LaS0.813Se0.187F is known to have a band gap of 2.53 eV.

GaNb4S8 is known to have a band gap of 0.13 eV.

For HfS1.2Se0.8, E_g = 1.66 eV.

For Cs2Hg6S7, the band gap is approximately 1.63 eV.